Consider YP, which has a band gap of approximately 1.0 eV. LaMnPO is a semiconductor with a band gap of around 1.0 eV. LiZnP has a band gap of 2.04 eV. The band gap of GaInP2 is 1.9 eV. HfRuP has no band gap: it is a metal. What is the band gap of FePSe3? It is 1.3 eV.